{"formula": "AgF2 (Pbca, from the magnetic susceptibility, on traces in a powder of AgCoF₅)", "source": "measured", "Néel temperature [K]": 163}
{"formula": "Tb4FeGa12 (Im-3m, of the Tb moments, from the magnetic susceptibility's maximum, on a flux-grown sample, for Tb)", "source": "measured", "Néel temperature [K]": 26}
{"formula": "FeTe2ClO5 (P21/c, by specific heat, on a single crystal)", "source": "measured", "Néel temperature [K]": 12.5}
{"formula": "Sc2MnSe4 (Fd-3m, by SQUID magnetometry, on a polycrystal)", "source": "measured", "Néel temperature [K]": 2.04}
{"formula": "InMnO3 (P63cm, roughly, by heat capacity, on single crystals)", "source": "measured", "Néel temperature [K]": 118}
{"formula": "EuCrO3 (Pnma, of the Cr moments, by magnetisation and heat capacity, on a polycrystal, for Cr)", "source": "measured", "Néel temperature [K]": 178}
{"formula": "HoMnO3 (P63cm, roughly, of the Mn moments, by neutron diffraction, on a single crystal, for Mn)", "source": "measured", "Néel temperature [K]": 72}
{"formula": "TaMnP (Pnma, by electrical resistivity, the higher of two crystals, the other at 225 K)", "source": "measured", "Néel temperature [K]": 242}
{"formula": "TbMg2Cu9 (P63/mmc, by heat capacity, resistivity and susceptibility, on a single crystal)", "source": "measured", "Néel temperature [K]": 11.9}
{"formula": "TbTe3 (Cmcm, by magnetisation, calorimetry and resistivity)", "source": "measured", "Néel temperature [K]": 5.78}
{"formula": "SrFeO3 (Pm-3m, by neutron diffraction, on a single crystal)", "source": "measured", "Néel temperature [K]": 133}
{"formula": "TbNbO4 (C2/c, from the magnetic susceptibility)", "source": "measured", "Néel temperature [K]": 1.82}
{"formula": "Nd2S3 (Pnma, the upper of two transitions)", "source": "measured", "Néel temperature [K]": 2.75}
{"formula": "EuMg2Bi2 (P-3m1, by magnetic susceptibility, on a single crystal)", "source": "measured", "Néel temperature [K]": 6.7}
{"formula": "Pr2MgIrO6 (P21/c, roughly, of the Ir moments, by magnetic susceptibility, on a polycrystal, for Ir)", "source": "measured", "Néel temperature [K]": 14}
{"formula": "Cr2ErSi2 (I4/mmm, of the Cr moments, for Cr)", "source": "measured", "Néel temperature [K]": 692}
{"formula": "Co(SbO3)2 (P42/mnm)", "source": "measured", "Néel temperature [K]": 13}
{"formula": "GdTiSi (P4/nmm, of the Gd moments, for Gd)", "source": "measured", "Néel temperature [K]": 400}
{"formula": "CrBr2 (C2/m, roughly, by elastic neutron scattering, on a single crystal)", "source": "measured", "Néel temperature [K]": 17}
{"formula": "Mn2FeSbO6 (P21/c, roughly, from a peak in the magnetisation, on a polycrystal)", "source": "measured", "Néel temperature [K]": 60}
{"formula": "BaCe2MnS5 (I4/mcm, of the Mn moments, by magnetic susceptibility and specific heat, on a polycrystal, for Mn)", "source": "measured", "Néel temperature [K]": 62}
{"formula": "PrCuSi (P63/mmc, by magnetic susceptibility)", "source": "measured", "Néel temperature [K]": 5.1}
{"formula": "Pb2VO(PO4)2 (P21/c, by neutron diffraction, on a single crystal)", "source": "measured", "Néel temperature [K]": 3.5}
{"formula": "TbGaPt (Pnma, by magnetic susceptibility)", "source": "measured", "Néel temperature [K]": 27}
{"formula": "HoInMg (P-62m, give or take 1, by magnetic susceptibility)", "source": "measured", "Néel temperature [K]": 12}
{"formula": "Mn3(SeO3)3H2O (P-1, roughly, by magnetic susceptibility and neutron diffraction)", "source": "measured", "Néel temperature [K]": 15}
{"formula": "Fe2GdGe2 (I4/mmm, of the Gd moments, by magnetisation and heat capacity, on a single crystal, for Gd)", "source": "measured", "Néel temperature [K]": 10.8}
{"formula": "NaFeF3 (Cmcm)", "source": "measured", "Néel temperature [K]": 48}
{"formula": "HoFe2Ge2 (I4/mmm, of the Ho moments, from the heat capacity, on a single crystal, for Ho)", "source": "measured", "Néel temperature [K]": 1.1}
{"formula": "Nb12O29 (C2/m)", "source": "measured", "Néel temperature [K]": 12}
{"formula": "MgCr2O4 (Fd-3m, by neutron and x-ray diffraction)", "source": "measured", "Néel temperature [K]": 12.5}
{"formula": "FeTi2S4 (C2/m, roughly, of the Fe moments, from the peak of the magnetisation, on a polycrystal, for Fe)", "source": "measured", "Néel temperature [K]": 140}